RbMnBi (P4/nmm, powder, 4.2 K) | experimental | unit cell c = 8.542 Å
Mo2TiAlC2 (P63/mmc, powder) | experimental | unit cell a = 2.997 Å, c = 18.661 Å
BaF2 (Fm-3m) | experimental | unit cell a = 6.193 Å
Na5Pr(WO4)4 (I41/a, powder, 300 K) | experimental | unit cell a = 11.581 Å, c = 11.485 Å